Band-gap energy
- lithium metaborate: 7.56 eV
- boron monosulfide: 3.1 eV